Experimental results

By experiment, one obtains for FeNbO4 (P42/mnm) a unit cell of a = 4.68 Å.